Reported measurements

Q: What superconducting temperature has been measured for TaReSi (Ima2, by magnetic susceptibility, on a polycrystal)?
A: 5.5 K.

Task: give the experimental result for PdPb2 (I4/mcm, by heat capacity, on a single crystal).
Answer: superconducting temperature 3 K

Q: What superconducting temperature has been measured for BaNi2P2 (I4/mmm, by dc magnetisation, on a polycrystal)?
A: 2.5 K.

Task: give the experimental result for Ca3B6Rh8 (Fmmm).
Answer: superconducting temperature 4 K

Q: What superconducting temperature has been measured for CeIrIn5 (P4/mmm, from the specific heat)?
A: 0.4 K.

Task: give the experimental result for Tc (P63/mmc, roughly, by magnetisation measurements, on an annealed sample).
Answer: superconducting temperature 7.8 K

Q: What superconducting temperature has been measured for V3Sb (Pm-3n)?
A: 0.8 K.

Q: What superconducting temperature has been measured for Mo6Se8Tl (R-3)?
A: 12 K.

Task: give the experimental result for CoNb4Si (P4/mcc).
Answer: superconducting temperature 6 K

Q: What superconducting temperature has been measured for NbPS (Immm)?
A: 13 K.

Q: What superconducting temperature has been measured for LaAl3Pd2 (P6/mmm)?
A: 0.8 K.

Q: What superconducting temperature has been measured for ThB2Ru3 (P6/mmm)?
A: 1.8 K.

Q: What superconducting temperature has been measured for Y2C3 (I-43d, the highest of samples that range down to 15 K, by magnetic susceptibility, on a polycrystal)?
A: 18 K.

Q: What superconducting temperature has been measured for V3Pt (Pm-3n)?
A: 2.8 K.

Task: give the experimental result for SbRu (Pnma).
Answer: superconducting temperature 1.2 K

Q: What superconducting temperature has been measured for CsFe2As2 (I4/mmm, by electrical resistivity, on a single crystal)?
A: 2.2 K.

Q: What superconducting temperature has been measured for ZrN (Fm-3m)?
A: 10 K.